CePd2Ga is metallic, so its band gap is 0 eV.

As3Pd5 has no band gap: it is a metal.

Cs2PdBr6 is characterized by a band gap of about 1.6 eV.

For PdMn, the band gap is zero.

BaPd2As2 is a metal, with no band gap.

The conduction band of PdS lies 1.6 eV above its valence band.

The band gap of ScPdSb is 0.23 eV.

The band gap of Pd2Sn is 0 eV, as it is metallic.

UPdSb is metallic, so its band gap is 0 eV.

SrPd2Ge2 is a metal (E_g = 0 eV).